U₃Ir is a metal, with no forbidden gap. For UPd₂Al₃, the forbidden gap is zero. UPt₂Ge₂ is a metal, with no forbidden gap. How wide is the forbidden gap in UFe₄P₁₂? It's around 0.05 eV. Another example is uranium trioxide, with a forbidden gap of about 2.3 eV. UTl₃ is metallic, so its forbidden gap is 0 eV. What is the forbidden gap of U₂Co₃Si₅? It has none, as it is a metal. UAl₂Si₂ is metallic, so its forbidden gap is 0 eV. U₃F₁₂(H₂O) exhibits a forbidden gap of 3.8 eV. The forbidden gap of U₂RhIn₈ is 0 eV, as it is metallic.